Cu0.68Ag0.3InTe2
Band gap: 0.9 eV

In2Cu0.9AgTe4
Band gap: 0.89 eV

HfGeTe4
Band gap: 0.6 eV

ZnSe0.5Te0.5
Band gap: 2.3 eV